Table 4. Band gap of some solids
Material	Eg (eV)
AuIn5Te8	0.77
Au5Al2	0
K2Au2SnS4	2.78
Ag3AuSe2	0.9
AuSn2	0
ScAlAu2	0